The band gap of Sr1.31Pb0.69GeSe4 (1.65 eV) is narrower than that of GeSnS3 (2.23 eV). For SrGeO3 (Pm-3m), E_g = 2.7 eV. For GePt, the band gap is zero. How wide is the band gap in Ge38Sb8I8? It's 1.16 eV. FeGe has a band gap of 0 eV. It is a metal. For LaGe2, the band gap is zero. For V5Ge3, the band gap is zero. Cu0.645Ga0.615Ge0.38S2 is a semiconductor. Its band gap is about 2.28 eV. K2FeGe3Se8 possesses a band gap of 1.95 eV.